Cesium antimonide has a 1.6 eV band gap.

Chromium diantimonide has a 0.16 eV band gap.

K3Sb (α) possesses a band gap of 1.1 eV.

The band gap is 2.67 eV in PbSbO2Br, against 1.5 eV in Pb9Sb8S21.

RuSb is a metallic conductor, and has no band gap.

TlSbP2Se6 (E_g = 1.68 eV) is a semiconductor.

For KSbP2S6, E_g = 2.9 eV.

TlSbSe2 has a 0.82 eV band gap.

The accepted value for the band gap of Ga0.878In0.122As0.113Sb0.887 is around 0.58 eV.